What is the forbidden gap of CaPd2Ge2? It has none, as it is a metal.

E_g(CaAl2S4) = 4.63 eV.

Consider CaMnO3, which has a forbidden gap of 1.55 eV.

Ca5As2(NH)2 (E_g = 2.01 eV) is a semiconductor.

For CaF2, the forbidden gap is 12.0 eV.

For CaPtAs, the forbidden gap is zero.

Another example is Ca5In2Sb6, with a forbidden gap of 0.64 eV.

What is the forbidden gap of Ca2GdSbO6? It is 4.7 eV.

Ca2.5Sr0.5Ti2O7 is a wide-gap material whose forbidden gap is about 3.9 eV.

How wide is the forbidden gap in Ca2BN2Cl? It's 3.99 eV.